Measured properties

formula & method & unit cell \\
\hline
C6H7O6N13 (P-1, 150 K) & experiment & 10.45 Å³ per atom \\
Fe2Cu3Se6O18 (P21/c, 293 K) & experiment & 13.42 Å³ per atom \\
Sr2V3HO9 (P21/m, 293 K) & experiment & 12.64 Å³ per atom \\
Rb3Au7 (Cmmm) & experiment & a = 5.585 Å, b = 13.252 Å, c = 7.258 Å, 26.86 Å³ per atom \\
H3C5S2N2 (P21/c, 298 K) & experiment & 12.40 Å³ per atom \\
Ru0.75V0.25 (P63/mmc) & experiment & a = 2.701 Å, c = 4.307 Å \\
Al0.886Fe0.950Si0.164 (Pm-3m) & experiment & a = 2.879 Å \\
ScAgSn (P-62m, 293 K) & experiment & a = 7.082 Å, c = 4.339 Å, 20.94 Å³ per atom \\
CsCd13 (Fm-3c) & experiment & a = 13.92 Å \\
K2ZnGeO4 (Pca21, powder) & experiment & a = 11.128 Å, b = 5.539 Å, c = 15.828 Å \\
Mn3V2Si3O12 (Ia-3d) & experiment & a = 11.83 Å, 10.35 Å³ per atom \\
MnBiSe2Br (Pnma) & experiment & a = 9.995 Å, b = 4.027 Å, c = 12.928 Å \\
Zn(PO3)2 (Cc, 293 K) & experiment & a = 7.635 Å, b = 7.608 Å, c = 16.335 Å \\
Al2CoFe (Pm-3m) & experiment & a = 2.88 Å \\
BH11C6N2O5 (P21/c, 120 K) & experiment & 9.71 Å³ per atom \\
YBi2ClO4 (P4/mmm) & experiment & a = 3.849 Å, c = 8.885 Å, 16.46 Å³ per atom \\
Ta3N5 (Cmcm) & experiment & a = 3.893 Å, b = 10.264 Å, c = 10.264 Å, 12.82 Å³ per atom \\
Li8IrO6 (R-3) & experiment & a = 5.415 Å, c = 15.058 Å \\
CeCu2Si0.79Ge1.21 (I4/mmm, 1.6 K) & experiment & a = 4.106 Å, c = 10.007 Å \\
K3NaFeCl6 (R-3c, 10 K) & experiment & a = 11.893 Å, c = 13.735 Å, 25.49 Å³ per atom \\
UI2O8 (P21/c) & experiment & 16.17 Å³ per atom \\
YbRh1.64Co0.36Si2 (I4/mmm) & experiment & a = 3.988 Å, c = 9.821 Å \\
As4S3 (Pnma) & experiment & a = 11.21 Å, b = 9.9 Å, c = 6.58 Å, 26.08 Å³ per atom \\
H9C5Br3O2 (P21/m, 240 K) & experiment & 12.51 Å³ per atom \\